Values from experiment

By experiment, one obtains for AgH10C5SIN2 (P-1, 150 K) a unit cell of 11.63 Å³ per atom.